What is the band gap of Cu3AsS4? It is 1.24 eV. Cu0.75Ni0.25 is a metal (Eg = 0 eV). Sr0.95Ti0.95Cu0.05O3 is a wide-gap material with a band gap of 3.27 eV. Ba2ZnCu2(SeO)2 exhibits a band gap of 2.22 eV.